Table 5. Energy gap of some solids
Material	$E_g$ (eV)
ZnSb	0.56
NaSb3F10	5.0
SbSBr	2.22
AuSb2	0
Sb2Te3	0.3
MgAgSb	0.16